What is the band gap of Ho2Al3Si2? It has none, as it is a metal. Take the band gap of Al23O27N5 to be around 6.2 eV.